The band gap of Li4MgGe2S7 is 4.12 eV. E_g(lithium magnesium nitride (LiMgN)) = 3.3 eV. InMg3 is a metal (E_g = 0 eV). What is the band gap of Ca5Mg4(VO4)6? It is around 2.59 eV. The valence and conduction bands of MgYb2S4 are separated by 2.5 eV. With a band gap of 2.02 eV, Mg2GeSe4 is a semiconductor.